Al2O3 (sapphire) exhibits a band gap of 9.0 eV.

Copper aluminum diselenide (CuAlSe2) is a semiconductor whose band gap is 2.67 eV.

How wide is the band gap in (Al0.11Ga0.89)2O3? It's around 4.88 eV.

CaAlSi is metallic, so its band gap is 0 eV.